For BaTi2O5, $E_g$ = 3.4 eV.

The band gap in Ba3Sc2Cu2S2O5 amounts to about 3.27 eV.

Ba3GeO exhibits a band gap of around 0.58 eV.

BaIrO3 possesses a band gap of approximately 0.15 eV.

What is the band gap of BaCuTeF? It is around 2.3 eV.

BaTiO3's band gap is 3.22 eV.

The accepted value for the band gap of Ba3Sc0.5In1.5O5Cu2S2 is 2.09 eV.

BaMn2As2 ($E_g$ = 0.86 eV) is a semiconductor.

It takes approximately 3.0 eV to lift an electron across the band gap of BaCuSeF.

Ba5(BO3)3F has a 5.3 eV band gap.